Table 2. Band gap of some solids
Material	E_g (eV)
silver metagermanate	1.8
Cu2BaGeSe4	1.88
cadmium germanium phosphide	1.8
Li0.8Zn0.2Ge1.8Ga0.2N3	3.54
Si0.046Ge0.945Sn0.009	0.7
tantalum digermanide (TaGe2)	0